PtTe2 (P-3m1, for the 4f7/2 line, counted from the Fermi level, by x-ray photoemission, on a single crystal, for Pt) | lab-measured | core-level binding energy 72.5 eV